Mn0.87Fe0.0967Ga0.3333 (P63/mmc, 5 K) | experimental | saturation moment per atom 0.03077 μB
CoFeMnGe (F-43m, quaternary Heusler, Y type) | experimental | saturation moment per atom 0.95 μB
CrNiAs (P-62m, powder, 4.2 K) | experimental | saturation moment per atom 0.3713 μB
Fe3Co3Ni4 (Fm-3m) | experimental | saturation moment per atom 1.459 μB
CeGa2 (P6/mmm) | experimental | saturation moment per atom 0.4667 μB
TbMgNi3Co (F-43m, 10 K) | experimental | saturation moment per atom 0.9933 μB
PtMnSb (F-43m) | experimental | saturation moment per atom 1.38 μB
Cu0.5Fe2.5O4 (Fd-3m, 10 K) | experimental | saturation moment per atom 0.7 μB
Ba3MnNb2O9 (P-3m1, polycrystal, 1.5 K) | experimental | saturation moment per atom 0.3267 μB
Ni0.29Pd0.71 (Fm-3m) | experimental | saturation moment per atom 0.46 μB
FeRh6B3 (P63mc) | experimental | saturation moment per atom 0.36 μB
CeSc0.88Sb (I4/mmm, 1.8 K) | experimental | saturation moment per atom 0.3125 μB
Co0.1Mn0.9B (Pnma) | experimental | saturation moment per atom 0.7462 μB
Ni (Fm-3m) | experimental | saturation moment per atom 0.6043 μB
Ni (Fm-3m, 0 K) | experimental | saturation moment per atom 0.6158 μB
LaCoAsO (P4/nmm, polycrystal) | experimental | saturation moment per atom 0.0875 μB